The band gap in CsZnGdTe3 amounts to 2.12 eV.

K2ZnSn2Se6 possesses a band gap of 1.71 eV.

ZnCd4Te5 is a semiconductor with a band gap of approximately 1.64 eV.

Cu2ZnSn0.3Ge0.7S4 is characterized by a band gap of 1.98 eV.

La2TiZnO6's band gap is about 3.9 eV.

With a band gap of 2.3 eV, ZnSe0.5Te0.5 is a semiconductor.

Consider Zn0.95Mg0.05O, which has a band gap of 3.26 eV.

The conduction band of Li2ZnSnS4 lies about 2.87 eV above its valence band.

Co0.6Zn0.4Fe2O4 (Eg = 1.32 eV) is a semiconductor.

Take the band gap of Li2ZnGeS4 to be around 4.07 eV.